Values from experiment

Q: What band gap has been measured for Ge2Sb2Te5 (Fm-3m, film, metastable cubic (rocksalt-type, vacancy ordered), scanning tunnelling spectroscopy, 300 K)?
A: 0.4 eV.